Al₂Cu
Band gap: 0 eV

Al(FeB)₂
Band gap: 0 eV

AlF₃
Band gap: 11.0 eV

SrSn0.8Al0.2O3
Band gap: 4.0 eV

Al0.28In1.72Se3
Band gap: 2.0 eV

Er₂Al₃Si₂
Band gap: 0 eV